Experimental results

[experimental] CdS (F-43m): unit cell = a = 5.81 Å, 24.52 Å³ per atom
[experimental] SrCu2SiS4 (P3121, 296 K): unit cell = c = 15.139 Å
[experimental] Si(PbS2)2 (P21/c): unit cell = a = 6.472 Å, b = 6.634 Å, c = 16.832 Å
[experimental] Hf0.982Co0.018S2 (P-3m1): unit cell = c = 5.87 Å
[experimental] GdMnSbO (P4/nmm): unit cell = a = 4.09 Å, c = 9.41 Å
[experimental] Cs2Sn0.9778Te0.0222Cl6 (Fm-3m): unit cell = a = 10.388 Å
[experimental] C22H12N6NiS4 (P-1, 293 K): unit cell = 12.11 Å³ per atom
[experimental] FeCu2SnS4 (I-42m): unit cell = a = 5.46 Å, c = 10.725 Å, 19.98 Å³ per atom
[experimental] ThMn2Si2 (I4/mmm): unit cell = a = 3.998 Å, c = 10.445 Å, 16.70 Å³ per atom
[experimental] TlDyP2Se6 (P21, powder, 293 K): unit cell = c = 10.175 Å
[experimental] Rh2CoSb (I4/mmm): unit cell = a = 4.04 Å, c = 7.08 Å
[experimental] Nd3GaFeSe7 (P63): unit cell = a = 10.245 Å, c = 6.408 Å